| Crystal | Band gap (eV) |
|---|---|
| scandium monoarsenide (ScAs) | 0 |
| scandium monosulphide (ScS) | 0 |
| Ru2Sc | 0 |
| scandium phosphide | 1.1 |